For LaCo2AsN, the band gap is zero. Co2FeGa is a metallic conductor, and has no band gap. CoGe2 is a metal (Eg = 0 eV). CoNi2S4 has no band gap: it is a metal. The band gap of Co2MnSi is 0 eV, as it is metallic. What is the band gap of CeCo2Si2? It has none, as it is a metal.